HfO₂
Energy gap: 5.8 eV

Ca₂Sb₂O₂S₃
Energy gap: 2.36 eV

RbLaTa₂O₇
Energy gap: 3.88 eV

NiO
Energy gap: 3.85 eV